For ZnFe2O4, E_g = 1.9 eV. Consider ZnAs, which has a band gap of about 0.9 eV. Take the band gap of Sr2ZnMoO6 to be 2.7 eV. Another example is ZnF2, with a band gap of around 7.0 eV.